The conduction band of caesium hafnium chloride (Cs2HfCl6) lies around 5.6 eV above its valence band.

CsPbBr2Cl and Cs2NaLa0.995Ce0.005Br6 have bandgaps of 2.57 and 5.95 eV, respectively.

CsHgGdSe3 is characterized by a bandgap of 2.54 eV.

The conduction band of cesium bromide (CsBr) lies approximately 7.3 eV above its valence band.

Cs2SnCl5.77Br0.23 is known to have a bandgap of 4.63 eV.

Cs2SnCl5.6Br0.4 is a wide-gap material whose bandgap is about 3.87 eV.

How wide is the bandgap in CsZnGdTe3? It's 2.12 eV.

Take the bandgap of Cs2Sn2S6 to be approximately 2.44 eV.

Cesium cadmium trichloride (CsCdCl3) is known to have a bandgap of 4.75 eV.